Rhodium(III) iodide has a band gap of approximately 1.2 eV.

Rhodium diselenide (RhSe2) has a 0.6 eV band gap.

For ytterbium dirhodium disilicide, the band gap is zero.

The band gap of URhSi is 0 eV, as it is metallic.

URh2Ge2 has a band gap of 0 eV. It is a metal.

Ca3Rh4Sn13 has a band gap of 0 eV. It is a metal.

CeRhSi2 has no band gap: it is a metal.

PuRh3 has a band gap of 0 eV. It is a metal.

PrRh2Si2 is a metallic conductor, and has no band gap.

For Mo0.8Rh0.2, the band gap is zero.